ZrAl has an energy gap of 0 eV. It is a metal.

AlP (E_g = 2.45 eV) is a semiconductor.

YbAl₂ has an energy gap of 0 eV. It is a metal.

VAl₃ is a metallic conductor, and has no energy gap.

SrAl₂O₄ exhibits an energy gap of 6.5 eV.

Another example is AlAs, with an energy gap of 2.16 eV.